Some typical values of the band-gap energy are 0 eV for NaAlSi and 2.63 eV for AgGaSiSe4.